GdAl₃(BO₃)₄ is an insulator whose band gap is around 7.08 eV.

Gd₂MoO₆ is known to have a band gap of 3.28 eV.

It takes around 0.08 eV to lift an electron across the band gap of GdPdBi.

Gd is a metal ($E_g$ = 0 eV).